What is the band gap of SrPt4Ge12? It has none, as it is a metal.

SrScCuS3 is characterized by a band gap of 2.24 eV.